| Crystal | Gap (eV) |
|---|---|
| aluminium selenide | 3.1 |
| tin selenide | 0.9 |
| CuGaSSe | 2.08 |
| Li5GaSe4 | 3.2 |